The band gap of GeBi4Te7 (0.21 eV) is narrower than that of Cd0.9482Zn0.0518Te (1.54 eV). Cr2Ge2Te6 ($E_g$ = 0.6 eV) is a semiconductor. Cu0.88Ag0.1InTe2 exhibits a band gap of about 0.96 eV. Iridium ditelluride is a metallic conductor, and has no band gap. In2Cu0.9AgTe4 is a semiconductor whose band gap is about 0.89 eV. BaTeH2(OF2)2 is an insulator. Its band gap is 5.9 eV. How wide is the band gap in LiCu3TiTe4? It's 1.34 eV. The accepted value for the band gap of AgIn5Te8 (alloy) is 0.99 eV. BiPdTe is metallic, so its band gap is 0 eV.